| Material | Forbidden gap (eV) |
|---|---|
| Ta2O5 | 4.0 |
| Ga4B2O9 | 4.46 |
| Ca5(PO4)2(SiO4) | 5.16 |
| Gd2Ti2S2O5 | 1.88 |
| NaVO3 | 3.1 |
| InOOH | 3.7 |
| UO2 | 2.1 |
| Ga1.2In0.8O3 | 3.82 |
| Bi2FeCrO6 | 1.5 |
| Sr2ScO3F | 5.38 |